Li2Mg2Ge2S6 is a wide-gap material whose band gap is about 3.18 eV.

For KSbP2S6, the band gap is around 2.9 eV.

Ag6PS5Cl's band gap is approximately 2.01 eV.

How wide is the band gap in Rb2Hg6S7? It's approximately 1.55 eV.

For LiEuAsS3, Eg = 2.0 eV.

Na8Pb2(Ge2S6)2 has a band gap of around 2.43 eV.

LaErS3 is a semiconductor. Its band gap is 1.6 eV.

Cu6PS5Cl exhibits a band gap of 2.22 eV.

Eg(Ir6In32S21) = 1.48 eV.

The band gap in Cs2Hg6S7 amounts to 1.63 eV.